Measured properties

In the laboratory, U3Sb4Ni3 (I-43d) shows a unit cell of a = 9.393 Å. According to lab measurements, ZrO2 (P21/c, powder) has a unit cell of a = 5.147 Å, b = 5.204 Å, c = 5.313 Å. According to lab measurements, Rb3Cr2Br9 (P63/mmc, 296 K) has a unit cell of a = 7.353 Å, c = 18.599 Å. In the laboratory, MnNiSb (F-43m) shows a unit cell of a = 5.913 Å, 17.23 Å³ per atom. According to lab measurements, CaCo1.469Ni0.391As2 (I4/mmm) has a unit cell of a = 4.007 Å, c = 10.178 Å. In the laboratory, Tl2O (R-3m) shows a unit cell of a = 3.516 Å, c = 37.84 Å, 22.51 Å³ per atom. In the laboratory, CsCuS6 (P-1) shows a unit cell of 25.24 Å³ per atom. According to lab measurements, NaMgSb (P4/nmm) has a unit cell of a = 4.653 Å, c = 7.64 Å, 27.57 Å³ per atom. According to lab measurements, Nb3In (Pm-3n) has a unit cell of a = 5.303 Å. In the laboratory, C10H14N8NiO2 (C2/m, 193 K) shows a unit cell of 10.42 Å³ per atom. In the laboratory, H2C3S2N (P21/c, 291 K) shows a unit cell of 14.06 Å³ per atom. According to lab measurements, SmGa2Se4 (Fddd, polycrystal) has a unit cell of a = 21.782 Å, b = 21.235 Å. In the laboratory, NdFe5.3Ga6.7 (Immm) shows a unit cell of a = 8.698 Å, c = 5.099 Å. In the laboratory, AlNi0.91Cu0.09 (Pm-3m) shows a unit cell of a = 2.889 Å. In the laboratory, Na3SbSe3S (I-43m, cubic, random Se/S mixing) shows a unit cell of a = 7.42 Å. In the laboratory, Li3H24RuCl6O12 (R-3c) shows a unit cell of a = 9.948 Å, c = 33.376 Å, 10.36 Å³ per atom. According to lab measurements, EuMg0.983Tl1.017 (Pnma) has a unit cell of a = 8.066 Å, b = 4.936 Å, c = 8.74 Å. In the laboratory, C3H10PO5N (P21/c, 293 K) shows a unit cell of 9.46 Å³ per atom. In the laboratory, LaMnAsO (P4/nmm) shows a unit cell of a = 4.124 Å, c = 9.03 Å. According to lab measurements, GdCo5 (P6/mmm, 300 K) has a unit cell of a = 4.979 Å. According to lab measurements, NbSi2 (P6222) has a unit cell of a = 4.797 Å, c = 6.592 Å, 14.60 Å³ per atom. In the laboratory, YAsO4 (I41/amd) shows a unit cell of a = 6.89 Å, c = 6.269 Å, 12.40 Å³ per atom. In the laboratory, SrMn(VO4)(OH) (P212121, adelite-descloizite type, orthorhombic, 300 K) shows a unit cell of a = 6.132 Å, b = 7.72 Å, c = 9.414 Å. In the laboratory, C9H10N2OS (P21, 100 K) shows a unit cell of 10.15 Å³ per atom.